V2Zn3O8
Band gap: 2.96 eV

Ce2Zn17
Band gap: 0 eV

zinc tin antimonide (ZnSnSb2)
Band gap: 0.4 eV

Cu2.09Zn1.06Ge0.95Se4
Band gap: 1.31 eV